The energy gap is 1.87 eV for Pr4Se3O4, 1.3 eV for Mo4Ru2Se8, 1.41 eV for SnS0.4Se1.6, 3.67 eV for Pb2NbO2(SeO3)2Cl, 1.69 eV for In1.6Ga0.4HgSe4, 0.6 eV for silver bismuth selenide (AgBiSe2), 0.3 eV for Bi2Te2Se, 0.84 eV for CdTl2Se4, 1.92 eV for Cs2MgSn3Se8 and 1.8 eV for K2Ag2SnSe4.